| Compound | E_g (eV) |
|---|---|
| NaSb | 0.82 |
| NaZrCuS₃ | 1.4 |
| Na₂ZnSn₂S₆ | 2.71 |
| Na₆ZnSe₄ | 3.0 |
| Na₂Ta₄O₁₁ | 4.3 |
| Na₃Sn₂ClF₆ | 3.88 |
| Na₆ZnS₄ | 3.47 |
| NaScTe₂ | 1.2 |
| NaIn₅S₈ | 2.4 |
| Na₂In₂SiS₆ | 3.27 |